Values from experiment

ZnS (F-43m, powder, 298 K): Increase of the cubic lattice constant of sphalerite ZnS per mol% of Zn replaced by Cd, at 25 degC (linear; measured from 0.56 to 6.18 mol% CdS) | experimental | value 0.00424 A per mol% CdS